It takes approximately 2.08 eV to lift an electron across the band gap of Li₃Ge₃Se₆.

With a band gap of about 2.57 eV, PbGeS₃ is a semiconductor.

Li₂BaGeSe₄ has a 2.4 eV band gap.

For Cu0.635Ga0.62Ge0.375S2, $E_g$ = 2.29 eV.

How wide is the band gap in Li₂EuGeS₄? It's 2.54 eV.

The conduction band of Tl₂CdGeSe₄ lies approximately 1.71 eV above its valence band.